Pd₃Bi₂Se₂
Forbidden gap: 0 eV

Ce₂PdIn₈
Forbidden gap: 0 eV

Pd₃Sn₂
Forbidden gap: 0 eV

Li₂Pd₃B
Forbidden gap: 0 eV